Pd2HfAl is a metallic conductor, and has no gap.

What is the gap of CuAlBrCl3? It is approximately 4.39 eV.